AgIn₅Te₈ (alloy)
Bandgap: 0.99 eV

PbBi₂Te₄
Bandgap: 0.2 eV